Reported measurements

| formula | unit cell, experimental |
|---|---|
| CsGaSe2 (C2/c, powder, 293 K) | b = 11.057 Å |
| MgH1.9F0.1 (P42/mnm, 300 K) | a = 4.525 Å, c = 3.023 Å |
| Cu2GeS1.8Se1.2 (Imm2) | a = 3.839 Å, b = 11.541 Å |
| Li2Ga (Cmcm) | a = 4.562 Å, b = 9.542 Å, c = 4.364 Å |